The band gap is 2.24 eV for Ba₂GdInSe₅, 1.6 eV for Ba₂LaBiO₆, 3.21 eV for Ba₂SnS₃F₂, 1.57 eV for BaCu2Ge0.3Sn0.7Se4, 2.62 eV for Cu₂BaSiSe₄, 3.8 eV for barium sulfide, 0.1 eV for Ba₄In₈Sb₁₆, 3.7 eV for BaTeO₃ (P21/m), 2.7 eV for Ba₂MgMoO₆ and 4.1 eV for barium metatantalate (BaTa₂O₆).